Table 2. Band gap of some solids
Material	$E_g$ (eV)
NbO	0
K2La2Ti3O10	3.6
ZrW2O8	4.0
Ba5Nb4O15	3.8
Ca0.999Eu0.001MgSi2O6	7.9
Ba8Al2IrO14	0.7